Titanium(IV) selenide is a narrow-gap material whose band gap is around 0.08 eV. Ti₇₅Nb₂₅ has no band gap: it is a metal.